The conduction band of Sr2ZnO2Cl2 lies about 3.66 eV above its valence band. CsTl0.84Cl3 is known to have a gap of approximately 2.5 eV.